Cu₂NiSnSe₄ has an energy gap of approximately 1.1 eV.

The accepted value for the energy gap of CuN₃ is approximately 4.17 eV.

Cu2Ga2.4ZnS5.6's energy gap is 2.3 eV.

Take the energy gap of Cu2ZnSn0.5Si0.5S4 to be 1.7 eV.

The valence and conduction bands of Cu₂Te are separated by 1.04 eV.

Cu₂BaSiSe₄ is a semiconductor whose energy gap is around 2.62 eV.

Cu₂PHO₅ exhibits an energy gap of 3.2 eV.

Consider Cu₂Ga₄Te₇, which has an energy gap of approximately 1.04 eV.

It takes 1.4 eV to lift an electron across the energy gap of Ca₃Cu₂O₄Cl₂.

CuSbS₂ possesses an energy gap of 1.5 eV.